Consider copper cobaltite (CuCo₂O₄), which has a gap of 1.38 eV. The gap of Cu₂EuGeSe₄ (1.74 eV) is narrower than that of SrCuSF (3.1 eV). Cu3NbS3.4Se0.6 (E_g = 2.44 eV) is a semiconductor.